- LaMg3 (Fm-3m, roughly): melting point (lab-measured) 1070 K
- Mg2Pb (Fm-3m): melting point (lab-measured) 822.6 K
- Pr2O3 (Im-3m): melting point (lab-measured) 2569 K
- NaCl (Fm-3m): melting point (lab-measured) 1074 K
- LaNbO4 (I41/a, roughly): melting point (lab-measured) 1920 K
- Rb2Se (Fm-3m): melting point (lab-measured) 1006 K
- Sr2AlTaO6 (Fm-3m): melting point (lab-measured) 2253 K
- C6H11F6N2Nb (P212121): melting point (lab-measured) 272 K
- Na0.93Li0.07Al0.89Fe0.07Mn0.06As0.99O4.07H0.07F0.90 (C2/c): melting point (lab-measured) 1048 K
- C3H5N2OCl (P21/c): melting point (lab-measured) 391 K
- BaGa2GeS6 (R3): melting point (lab-measured) 1256 K
- HfTaC2 (Fm-3m): melting point (lab-measured) 4077 K